It takes 3.83 eV to lift an electron across the band gap of NaTePO₅.

Sr₃SbN is a semiconductor. Its band gap is 1.15 eV.

Na₂FeH₄C₅(N₂O)₃ exhibits a band gap of around 2.45 eV.

Vanadium(III) nitride (VN) is a metal, with no band gap.